Band gap
- Ba3SiO: 0.62 eV
- Hg(CNO)2: 4.4 eV
- Bi2Ir2O7: 0 eV
- Zn2SiO4: 5.4 eV
- LiNb0.94Ta0.06O3: 3.87 eV
- Ba3In2O5Cu2S0.5Se1.5: 1.44 eV